Experimental results

- Al (Fm-3m): Slope dP/dTm of the melting curve of aluminium as measured by Gonikberg and co-workers (1957): pressure needed to raise the melting point by 1 K (positive: the melting point rises with pressure): value (experimental) 158.7 bar/K